formula & method & value [cm-1/kbar] \\
\hline
SiO2 (P42/mnm): Initial pressure slope of the frequency of stishovite's Eg Raman mode (589 cm-1 at 1 atm), from a quadratic fit up to 410 kbar; positive means it stiffens under compression & experiment & 0.217 \\
Mg2SiO4 (Pnma, olivine, 291 K): Ag Raman mode at 826 cm-1, 0-85 kbar & experiment & 0.307 \\